Experimental results

## C5FeO5 (C2/c, 120 K)
Measured results
highest zone-centre phonon: 2116 cm⁻¹